Au5Sn is metallic, so its bandgap is 0 eV.

Nb4Sn is a metal ($E_g$ = 0 eV).

$E_g$(Tl2SnTe5) = 0.25 eV.

SnB2O3F2 is an insulator. Its bandgap is approximately 5.1 eV.

The bandgap of tin(II) sulfide (1.08 eV) is narrower than that of Cs2SnI2Cl2 (2.62 eV).

What is the bandgap of Na2ZnSnS4? It is 3.1 eV.

U3Ni3Sn4 is a metal, with no bandgap.

Ag2SnSe3 is a semiconductor. Its bandgap is about 0.81 eV.

SmPt2Si2 is metallic, so its bandgap is 0 eV.